| Compound | Band gap (eV) |
|---|---|
| Li2ZnSnS4 | 2.87 |
| Rb2InP2S7 | 3.23 |
| AgAlS2 | 3.13 |
| SnIn4S8 | 2.0 |
| ZnS0.7O0.3 | 3.1 |
| KAgTeS3 | 2.4 |